The band gap of dicalcium plumbide is 0.46 eV. Calcium disilicide is a metal (Eg = 0 eV). The band gap of CaPtAs is 0 eV, as it is metallic. The band gap is 3.9 eV in ScCuCa0.03O2, against 1.2 eV in Ca2FeOsO6. Ca2Os2O7 has a band gap of 0.24 eV.